ZnGa2GeN4
Band gap: 3.02 eV

Ga0.25Al0.75As
Band gap: 2.0 eV

CuGaSe0.75Te1.25
Band gap: 1.44 eV

UGa3
Band gap: 0 eV